Experimental results

formula	thermal conductivity (experimental) [W/(m K)]
Mg2Sn (Fm-3m, 300 K)	6.28
Ga2O3 (C2/m, along b, 295 K)	29
HfCoSb (F-43m, 300 K)	17
AgGaSe2 (I-42d, 295 K)	1.2
CdS (P63mc, 283 K)	20
Bi2SeO2 (I4/mmm, along c, 300 K)	0.92
BP (F-43m, 295 K)	490
CePO4 (P21/c, polycrystal, 298 K)	3.14
CrClO (Pmmn, in the basal plane, 300 K)	21.6
Pb1.02Se (Fm-3m, subtracted, 295 K)	1.68
Cu2ZnSnS4 (I-4, 295 K)	5.1
MgSiN2 (Pna21, polycrystal, 300 K)	23
CeO2 (Fm-3m, 300 K)	10.8
SrO (Fm-3m, 300 K)	10
WSe2 (P63/mmc, in the basal plane, 295 K)	40
PbTe (Fm-3m, 300 K)	2